Table 6. Gap of some solids
Material	Eg (eV)
AlRu	0
Al0.4Ga0.6Sb	1.16
(Al0.11Ga0.89)2O3	4.88
Al₂₃O₂₇N₅	6.2
Co₂CrAl	0
Cu1.1Al0.9Se1.9	2.61
Ba₈Al₂IrO₁₄	0.7
CePd₂Al₃	0
Ta₂Al	0
YV₂Al₂₀	0